[measured] BaPuO3 (Pnma, a second-law value, by Knudsen-cell mass spectrometry): formation enthalpy = -1660 kJ/mol
[measured] FeAsO4 (P21/c, 298.15 K): formation enthalpy = -899 kJ/mol